Table 4. Gap of some solids
Material	$E_g$ (eV)
EuS	1.65
PtS	0.64
SnS2	2.2
CuGa0.95In0.05S2	2.41
Li2SrSnS4	3.1
Ba2Cd2Cu2S5	2.21
HfS0.51Se1.49	1.35
Tl3Bi3(PS4)4	1.88
Nd4(GeS4)3	2.62
CdAlInS4	3.2